Table 4. Band gap of some solids
Material	$E_g$ (eV)
PbSb2S4	1.13
Ta3PbS6	0
Pb2Ti4O9F2	3.0
Mg3Pb3TeP2O14	4.96
RbPb2Cl2Br3	3.62
Cs4PbI6	3.38